| Compound | Band gap (eV) |
|---|---|
| ZnCd3O4 | 2.8 |
| SrBi2O6 | 1.93 |